Q: What resistivity has been measured for Tm (P63/mmc, in the basal plane, 295 K)?
A: 88 μΩ cm.

Task: give the experimental result for FePt4 (Fm-3m, 295 K).
Answer: resistivity 107 μΩ cm

Q: What resistivity has been measured for Sr3Rh4Sn13 (Pm-3n, 300 K)?
A: 129 μΩ cm.

Task: give the experimental result for TiTe2 (P-3m1, 295 K).
Answer: resistivity 439 μΩ cm

Task: give the experimental result for Ag (Fm-3m, polycrystal, 293 K).
Answer: resistivity 1.587 μΩ cm

Task: give the experimental result for SrMoO3 (Pm-3m, film, 20 nm, 300 K).
Answer: resistivity 32 μΩ cm

Q: What resistivity has been measured for Ta (Im-3m, film, 100 nm, alpha (body-centred cubic), 295 K)?
A: 14.66 μΩ cm.

Q: What resistivity has been measured for WB2 (P63/mmc, polycrystal, 295 K)?
A: 23.49 μΩ cm.

Q: What resistivity has been measured for LaNi0.84Bi2.04 (P4/nmm, in the basal plane, 300 K)?
A: 150 μΩ cm.

Q: What resistivity has been measured for ZrGeTe (P4/nmm, tetragonal ZrSiS-type (PbFCl-type), in the basal plane, 300 K)?
A: 50 μΩ cm.

Q: What resistivity has been measured for AlNi3 (Pm-3m, 295 K)?
A: 32.59 μΩ cm.

Task: give the experimental result for Cu0.04PdTe2 (P-3m1, doped, CdI2 type, Cu intercalated, 300 K).
Answer: resistivity 51.4 μΩ cm

Q: What resistivity has been measured for LaBiPt (F-43m, 300 K)?
A: 1200 μΩ cm.

Q: What resistivity has been measured for MnSb (P63/mmc, film, 75 nm, 295 K)?
A: 100 μΩ cm.

Task: give the experimental result for TaC (Fm-3m, 295 K).
Answer: resistivity 25 μΩ cm

Q: What resistivity has been measured for Zr2SeC (P63/mmc, ceramic, 98.3% dense, 211 MAX phase, hexagonal, 293.15 K)?
A: 157 μΩ cm.